Pd (Fm-3m): Cubic lattice parameter of fcc Pd with 15.07 at.% Ru, quenched from 1500 C, down from 3.87892 at 8.57 at.% Ru. The source prints no unit; the values appear to be in kX (1 kX = 1.00206 A) | lab-measured | value 3.8747 kX (inferred; no unit printed)